Going from Bi₂OS₂ to Cs3Sb1.86Bi0.14Cl9, the band gap rises from 0.99 eV to 2.88 eV. Bi₄O₅I₂ is characterized by a band gap of around 2.18 eV. Bi₄ClI₃O₄ has a band gap of 1.81 eV. How wide is the band gap in Bi₃O₄Cl? It's 2.8 eV. For Hg₃Bi₂S₂Cl₈, the band gap is 3.26 eV.